Laboratory data

Q: What unit cell has been measured for TbNiAl2 (Cmcm, polycrystal)?
A: a = 4.042 Å, b = 10.263 Å, c = 6.893 Å.

Q: What unit cell has been measured for CsUP3O11 (P21/c)?
A: 15.26 Å³ per atom.

Task: give the experimental result for PrNi5 (P6/mmm).
Answer: unit cell a = 4.958 Å, c = 3.98 Å, 14.12 Å³ per atom

Q: What unit cell has been measured for W0.5Mo0.5B2 (P63/mmc)?
A: a = 2.997 Å, c = 13.917 Å.

Q: What unit cell has been measured for YZn (Pm-3m)?
A: a = 3.578 Å, 22.90 Å³ per atom.

Task: give the experimental result for HgI2 (P42/nmc).
Answer: unit cell a = 4.361 Å, c = 12.45 Å, 39.46 Å³ per atom

Q: What unit cell has been measured for Cd2SnO4 (Pbam)?
A: a = 5.546 Å, b = 9.888 Å, c = 3.193 Å, 12.51 Å³ per atom.

Task: give the experimental result for CeRhIn2 (Cmcm, polycrystal).
Answer: unit cell a = 4.46 Å

Q: What unit cell has been measured for Ca4IrO6 (R-3c, rhombohedral K4CdCl6-type, hexagonal setting)?
A: a = 9.303 Å, c = 11.086 Å.

Q: What unit cell has been measured for MnF3 (C2/c)?
A: 12.55 Å³ per atom.

Q: What unit cell has been measured for HgBi2S4 (C2/m)?
A: 25.32 Å³ per atom.

Q: What unit cell has been measured for TmAl2Pt5 (I4/mmm, polycrystal)?
A: a = 4.057 Å, c = 14.923 Å.